By experiment, one obtains for LaPtBN (P4/nmm) a unit cell of a = 3.824 Å.

Measurements on CoFeMnTiVZr (P63/mmc, hexagonal C14 Laves phase) yield a unit cell of a = 4.972 Å, c = 8.105 Å.

By experiment, one obtains for Zr2Ag (I4/mmm) a unit cell of a = 3.246 Å, c = 12.004 Å, 21.08 Å³ per atom.

Measurements on Ca4HoB3O10 (Cm, powder, 295 K) yield a unit cell of a = 8.08 Å, b = 16.014 Å, c = 3.533 Å.

Measurements on TbTiSi (P4/nmm) yield a unit cell of a = 4.024 Å, c = 7.574 Å, 20.44 Å³ per atom.

Measurements on Ba2La2Ni(WO6)2 (R-3, powder, 293 K) yield a unit cell of a = 5.662 Å, c = 27.362 Å.

Measurements on Pd0.75Fe0.25 (Fm-3m, nanostructure) yield a unit cell of a = 3.855 Å.

By experiment, one obtains for GaV4S8 (F-43m, powder, 300 K) a unit cell of a = 9.661 Å.

By experiment, one obtains for Ba2CaP4H6O16 (P21/c, 293 K) a unit cell of 11.74 Å³ per atom.

By experiment, one obtains for Ti3.128Al0.808Si0.064 (P63/mmc) a unit cell of a = 5.787 Å, c = 4.646 Å.

Measurements on Co1.52Mn1.48Ga (F-43m) yield a unit cell of a = 5.812 Å.

Measurements on U2TeO2 (I4/mmm) yield a unit cell of c = 12.564 Å.

Measurements on Ge0.97Ti0.02Bi0.02Te (R3m, doped, rhombohedral, hexagonal setting, 300 K) yield a unit cell of a = 4.164 Å, c = 10.65 Å.

By experiment, one obtains for Cr78Os22 (Im-3m) a unit cell of a = 2.911 Å.

By experiment, one obtains for Er2Si2O7 (P21/c, powder, type D monoclinic, 10 K) a unit cell of a = 4.681 Å, b = 5.557 Å, c = 10.786 Å.

Measurements on CoGa2O4 (Fd-3m) yield a unit cell of a = 8.325 Å.